[experimental] VPt3 (I4/mmm, 4.2 K): Net ferromagnetic saturation moment at 4.2 K of VPt3 ordered in the TiAl3 (D022) structure, per V atom (that is, per formula unit, with any Pt polarisation included; not the local V moment); approximate value: value = 0.1 muB per V atom
[experimental] VAu4 (I4/m, 4.2 K): Approximate ordered moment per V atom in the ferromagnetic state of chemically ordered Au4V, at 4.2 K in fields up to 90 kOe: value = 1 muB per V atom